{"formula": "Cd3As2O8 (P21/c)", "source": "experimental", "unit cell": "13.9 Å³ per atom"}
{"formula": "La0.2Na0.3K0.5Fe2As2 (I4/mmm, ThCr2Si2-type tetragonal (122-type))", "source": "experimental", "unit cell": "a = 3.85 Å, c = 13.21 Å"}
{"formula": "Sc6Te2Ru (P-62m, polycrystal, 1.5 K)", "source": "experimental", "unit cell": "a = 7.69 Å, c = 3.83 Å"}
{"formula": "Pr2SeO2 (P-3m1)", "source": "experimental", "unit cell": "a = 4.01 Å, c = 7.06 Å, 19.7 Å³ per atom"}
{"formula": "MnAsRu (P-62m)", "source": "experimental", "unit cell": "a = 6.52 Å, c = 3.61 Å, 14.8 Å³ per atom"}
{"formula": "TiC0.48N0.52 (Fm-3m, 298 K)", "source": "experimental", "unit cell": "a = 4.28 Å"}
{"formula": "FeCu2SnSe4 (I-42m, polycrystal)", "source": "experimental", "unit cell": "a = 5.7 Å, c = 11.26 Å"}
{"formula": "Nb2TaSn (Pm-3n)", "source": "experimental", "unit cell": "a = 5.29 Å"}